Pd1.25Te2 is a metal, with no energy gap. The valence and conduction bands of Bi2Te2S are separated by 0.22 eV. How wide is the energy gap in AgTe? It's 0.73 eV. For PbGd2Te4, Eg = 0.46 eV. Tellurium dioxide (TeO2)'s energy gap is 3.8 eV. The energy gap of BiGaTeO6 is about 3.49 eV. The conduction band of K6CdTe4 lies about 2.51 eV above its valence band. With an energy gap of around 1.2 eV, dicerium tritelluride is a semiconductor. Nickel ditelluride (NiTe2) is a metal (Eg = 0 eV). ZnS0.5Te0.5 (Eg = 2.36 eV) is a semiconductor.